Reported measurements

compound & method & value [meV per % Bi] \\
\hline
InSb (F-43m, 300 K): Approximate decrease of the band gap of bulk InSb crystals per 1% of Sb atoms replaced by Bi, at 300 K; positive means the gap narrows & experiment & 30 \\